Laboratory data

compound, source, unit cell
K2HgO2 (I4/mmm), measured, "a = 3.928 Å, c = 13.88 Å, 21.42 Å³ per atom"
"Bi1.99Ta0.01Se3 (R-3m, 300 K)", measured, "a = 4.14 Å, c = 28.64 Å"
"Cr0.17Ta0.83N (Fm-3m, film)", measured, a = 4.31 Å
SmAgGa (Imma), measured, "a = 4.581 Å, b = 7.225 Å, c = 7.838 Å"
"Cd4Te6Cl6O13 (P-1, 293 K)", measured, 17.57 Å³ per atom
"Sr2ScO3CuSe (P4/nmm, powder)", measured, a = 4.077 Å
"HoNbO4 (C2/c, powder, fergusonite, monoclinic, I2/a setting, 300 K)", measured, "a = 5.082 Å, c = 5.31 Å"
CuI (F-43m), measured, "a = 6.054 Å, 27.74 Å³ per atom"
"Sn0.9Mn0.1O2 (P42/mnm, doped, rutile)", measured, a = 4.741 Å
"CuP2H12N2O8F2 (C2/m, 293 K)", measured, 8.93 Å³ per atom
"LuNiAl4Ge2 (R-3m, powder, 295 K)", measured, "a = 4.064 Å, c = 30.62 Å"
P4S9 (P21/c), measured, 25.03 Å³ per atom